Bi2K is metallic, so its band gap is 0 eV. KSnSb is characterized by a band gap of 0.54 eV. KAg3Se2 and KClO3 have band gaps of 1.0 and 8.0 eV, respectively. KBa2Ta3O10 is a wide-gap material with a band gap of around 3.5 eV. For K2Hg3Ge2S8, Eg = 2.7 eV.